Band gap
- V₃Pd: 0 eV
- TaV₂: 0 eV
- PbVO₃Cl: 2.25 eV
- V₈C₇: 0 eV
- Bi0.6Dy0.4VO4: 2.62 eV
- V₃Ge₂: 0 eV